compound, source, value [cm-1]
"C (Fd-3m): Wavenumber of the sharp infrared absorption peak that appears in silicon-doped diamond, attributed to a local vibrational mode around substitutional Si; it lies about 6 cm-1 above diamond's 1332 cm-1 zone-centre phonon (Si content not measured)", measured, 1338